PbTe0.45Se0.35S0.2
Bandgap: 0.34 eV

RhSe3
Bandgap: 0.7 eV